The band gap is 0 eV for Ti₃S, 2.45 eV for TlGaS₂, 1.92 eV for RbTaGeS₅, 2.52 eV for SbI₃(S₈)₃, 3.26 eV for RbGaGeS₄, 1.8 eV for InTlSnS₄, 1.3 eV for RuS₂, 1.5 eV for Pb₉Sb₈S₂₁, 1.2 eV for Cu₂S (chalcocite) and 2.1 eV for BaPrCuS₃.